What is the forbidden gap of Bi0.5Y0.5VO4? It is approximately 2.7 eV. It takes 2.59 eV to lift an electron across the forbidden gap of Bi₄MoWO₁₂. Pb₅(VO₄)₃Cl is a semiconductor. Its forbidden gap is around 2.99 eV. The forbidden gap is 4.73 eV in europium orthoniobate (EuNbO₄), against 3.1 eV in lithium metavanadate (LiVO₃). Lu0.5Er0.5VO4 is characterized by a forbidden gap of 3.68 eV. Sodium bromate is a wide-gap material whose forbidden gap is 4.85 eV. Zr₄Rh₂O has no forbidden gap: it is a metal. Sr₂CeIrO₆ is a narrow-gap material with a forbidden gap of around 0.3 eV. With a forbidden gap of approximately 2.5 eV, disilver carbonate is a semiconductor.